With a band gap of around 5.41 eV, DyOBr is an insulator. InBO3 has a band gap of around 5.3 eV. The band gap is 4.42 eV in Zn4B6O12Se, against 2.7 eV in GaFeO3. The conduction band of RbIO3 lies around 4.0 eV above its valence band. Bi5O7I is a semiconductor. Its band gap is around 2.59 eV.